The forbidden gap in Mg3N2 amounts to 2.8 eV.

What is the forbidden gap of Sn3N4? It is approximately 1.55 eV.

For Li0.9Zn0.1Ge1.9Ga0.1N3, Eg = 3.72 eV.

What is the forbidden gap of Zr2.86N3.52O0.48? It is 1.75 eV.

Li3N possesses a forbidden gap of 2.2 eV.

The valence and conduction bands of InN are separated by approximately 0.7 eV.

C24H56BiI9N4 is known to have a forbidden gap of 1.58 eV.

The forbidden gap of Nb4N3 is 0 eV, as it is metallic.

Consider RbTaN2, which has a forbidden gap of approximately 2.5 eV.

It takes 2.46 eV to lift an electron across the forbidden gap of Mn3As2H26S8N10.